For Tl₃Bi₃(PS₄)₄, the band gap is 1.88 eV. The accepted value for the band gap of Tl₃PS₄ is approximately 2.2 eV. The band gap of Tl₇Sb₂ is 0 eV, as it is metallic. Another example is Tl₂S₅, with a band gap of 1.5 eV.